CuGa0.3Al0.7O2 has a 2.1 eV forbidden gap.

YbCu₂Si₂ is a metallic conductor, and has no forbidden gap.

CuSe₃Br has a wider forbidden gap (2.0 eV) than Na₂CuSbS₃ (1.8 eV).

CuSe₂Cl is a semiconductor whose forbidden gap is around 1.45 eV.

What is the forbidden gap of Hf₃Fe(CuS₄)₂? It is about 0.22 eV.